The band gap is 2.11 eV for Cu0.735Ga0.71Ge0.285S2, 0.31 eV for Cu₃SbSe₄, 2.07 eV for Na₃CuSnSe₄ and 2.7 eV for copper(II) tetracyanonickelate.